Some typical values of the band gap are 0.26 eV for Ca(ZnSb)2, 1.6 eV for Ca2ZnN2, 0 eV for CaPd2Bi2 and 4.96 eV for Ca2Si5N8.